The band gap is 0.2 eV for lanthanum titanium trioxide (LaTiO3), 0 eV for titanium diboride (TiB2), 3.0 eV for bismuth pyrotitanate (Bi2Ti2O7), 2.8 eV for cadmium titanate (CdTiO3), 3.6 eV for SrTi(PO4)2, 3.5 eV for samarium dititanate (Sm2Ti2O7), 1.07 eV for titanium trisulphide (TiS3), 2.15 eV for Cu3TiO4, 0 eV for Ti0.75Zr0.25 and 1.19 eV for Zr0.2Ti0.8S3.